Bi4O5I2 is characterized by a bandgap of about 2.18 eV.

What is the bandgap of strontium magnesium tungstate? It is approximately 3.6 eV.

With a bandgap of approximately 3.58 eV, LiLu(MoO4)2 is a wide-gap material.

Ca0.98Mg0.02TiO3 is characterized by a bandgap of 3.44 eV.

Disilver dimolybdate is known to have a bandgap of 2.63 eV.

Another example is Ho4O4Se3, with a bandgap of 1.34 eV.